Table 1. Band gap of some solids
Material	Eg (eV)
NdCuTeO	2.26
RhTe2	0